BaF₂ exhibits a band gap of approximately 10.59 eV. Sn₃PO₄F₃ has a 4.31 eV band gap. CaF₂ has a band gap of about 12.0 eV. For SrFBiS₂, the band gap is 1.07 eV. Take the band gap of NbO₂F to be around 3.2 eV. Ba₂SnSe₃F₂ ($E_g$ = 2.49 eV) is a semiconductor. With a band gap of about 2.2 eV, CF0.5 is a semiconductor. LiCaAlF₆ is known to have a band gap of about 12.65 eV. ThNF is characterized by a band gap of 3.0 eV. Another example is TaO₂F, with a band gap of approximately 4.1 eV.